For PdP₂, Eg = 0.65 eV. The conduction band of As0.41P0.59 lies about 0.19 eV above its valence band. Another example is Rb₃AuP₂Se₈, with a band gap of around 2.22 eV. YP (Eg = 1.0 eV) is a semiconductor. Ga0.2In0.8P exhibits a band gap of approximately 1.54 eV. The band gap of MoRuP is 0 eV, as it is metallic. Take the band gap of Cs₃AuP₂Se₈ to be 2.24 eV. Eg(Ag₇PbP₃S₁₂) = 2.09 eV. As0.19P0.81 is a narrow-gap material with a band gap of 0.2 eV. RhP₂ is a semiconductor whose band gap is 1.0 eV.